The bandgap is 0.09 eV for TmSbPd, 0 eV for Pd2ZrAl, 0 eV for PdCrO2 and 0 eV for LuPd2Si2.